Bi₂S₃ is characterized by an energy gap of 1.3 eV. Another example is GeS0.15Se0.85, with an energy gap of 1.21 eV. Na₃VS₄ possesses an energy gap of 2.1 eV. What is the energy gap of HgSb₄S₈? It is 1.68 eV. Consider Pb₉Sb₈S₂₁, which has an energy gap of 1.5 eV. Ag₂ZnGeS₄ is a semiconductor with an energy gap of approximately 2.5 eV.